HfS1.36Se0.64
Bandgap: 1.66 eV

Ag5P(S2Cl)2
Bandgap: 2.71 eV